Researchers measured BPH9C6Br3 (P21/c, 143 K) and found that its unit cell is 14.34 Å³ per atom. Researchers measured In2O3 (R-3c, nanostructure) and found that its unit cell is a = 5.49 Å, c = 14.51 Å. Researchers measured Sr0.8La0.2FeO3 (Pm-3m) and found that its unit cell is a = 3.865 Å. When Sr3Cr2O8 (R-3m, trigonal R-3m) is measured, the unit cell is a = 5.562 Å, c = 20.221 Å. When CaIn2Au (Cmcm) is measured, the unit cell is a = 4.564 Å, b = 10.748 Å, c = 7.597 Å, 23.29 Å³ per atom. Researchers measured SrHF (Fm-3m, powder, fluorite-type, H/F disordered) and found that its unit cell is a = 5.827 Å. When CrC (Fm-3m, film) is measured, the unit cell is a = 4.03 Å. When TiSb2 (I4/mcm, 293 K) is measured, the unit cell is a = 6.66 Å, c = 5.818 Å, 21.51 Å³ per atom. Researchers measured HoCuAs2 (P4/nmm, powder) and found that its unit cell is c = 9.804 Å. Researchers measured CaGeO3 (Pnma, 295 K) and found that its unit cell is a = 5.27 Å. Researchers measured RbTmS2 (R-3m, 293 K) and found that its unit cell is a = 4.02 Å, c = 22.838 Å, 26.64 Å³ per atom. When Co21.87Ga1.13B6 (Fm-3m) is measured, the unit cell is a = 10.484 Å. When TlYbSe2 (R-3m, powder, 295 K) is measured, the unit cell is a = 4.078 Å, c = 23.139 Å. When Au2Se4O11 (C2/c) is measured, the unit cell is 14.73 Å³ per atom. Researchers measured Cu0.3Zn0.7SeO3 (Pnma, 295 K) and found that its unit cell is a = 5.905 Å, b = 7.597 Å, c = 5.118 Å. Researchers measured MnPt (P4/mmm) and found that its unit cell is a = 2.83 Å, c = 3.66 Å, 14.66 Å³ per atom. Researchers measured CrNi1.8 (Fm-3m) and found that its unit cell is a = 3.571 Å. Researchers measured Mn2SnC10Cl2O10 (P21/c) and found that its unit cell is 17.54 Å³ per atom. When H2CCl (Pnma, 100 K) is measured, the unit cell is a = 7.745 Å, b = 9.337 Å, c = 5.858 Å, 13.24 Å³ per atom. When KZrCuTe3 (Cmcm, 113 K) is measured, the unit cell is a = 4.088 Å, b = 15.299 Å, c = 10.886 Å. Researchers measured Nd(BO2)3 (C2/c) and found that its unit cell is b = 8.082 Å. When H7C6SN (Pc, 203 K) is measured, the unit cell is 10.44 Å³ per atom. Researchers measured KTbS2 (R-3m) and found that its unit cell is c = 21.885 Å. When Ca3Cr3P4O16 (P-1) is measured, the unit cell is 12.71 Å³ per atom.